LaRu₂As₂
Bandgap: 0 eV

KSnAs
Bandgap: 0.65 eV

V₃AsN
Bandgap: 0 eV

BaCo₂As₂
Bandgap: 0 eV